CdSe0.4Te0.6 exhibits a band gap of about 1.4 eV.

The band gap in cadmium(II) telluride amounts to about 1.48 eV.

Cadmium is metallic, so its band gap is 0 eV.

How wide is the band gap in Zn0.05Cd0.95S? It's approximately 2.48 eV.

Zn0.11Cd0.89Se is a semiconductor whose band gap is 1.82 eV.

Cu1.85Zn0.66Cd0.44SnS4.1 exhibits a band gap of around 1.41 eV.

Consider Cd0.37Zn0.63Se, which has a band gap of approximately 2.23 eV.

With a band gap of around 1.95 eV, Cd₄SiSe₆ is a semiconductor.

Going from cadmium diarsenide to EuCdGeS₄, the band gap rises from 1.0 eV to 2.5 eV.